It takes 3.4 eV to lift an electron across the bandgap of Cs2SnCl2.35Br3.65. The accepted value for the bandgap of Cs₂AgBr₂I is 3.53 eV. How wide is the bandgap in PbSbO₂Br? It's around 2.67 eV. The bandgap of CsSn₂Br₅ is about 3.3 eV. For Pb3.0SBr2.6I1.5, the bandgap is 2.33 eV. The accepted value for the bandgap of CsSnI₂Br is 1.4 eV. Zn₂NBr (Eg = 3.28 eV) is a wide-gap material. LaOBr is known to have a bandgap of approximately 5.35 eV. Consider Pb3.0SBr1.2I2.8, which has a bandgap of approximately 2.26 eV. CuTe₂Br exhibits a bandgap of about 1.2 eV.